Consider Cu3TiO4, which has a band gap of 2.15 eV.

BaSi2O2N2 is an insulator. Its band gap is 6.6 eV.

The valence and conduction bands of LiBO2 are separated by approximately 7.56 eV.

Consider TiOF2, which has a band gap of about 2.97 eV.

The accepted value for the band gap of DyOBr is 5.41 eV.

Ce2O3 has a 2.4 eV band gap.